composition, source, unit cell
"C4H5O2N3 (P21/c, 290 K)", measured, 10.50 Å³ per atom
CaZn(SiO3)2 (C2/c), measured, "a = 9.796 Å, b = 8.978 Å, c = 5.251 Å"